The bandgap of LiAl is 0 eV, as it is metallic.

Li2Cd3(SeO3)4 is a wide-gap material. Its bandgap is approximately 4.88 eV.